Table 5. Band gap of some solids
Material	E_g (eV)
Al0.2Ga1.8O3	4.79
Ga0.90In0.10Se	1.92
SrGa2Te4	0.93
Ga2Se3 (sphalerite)	1.98
LiGaO2	5.6
(Al0.11Ga0.89)2O3	4.88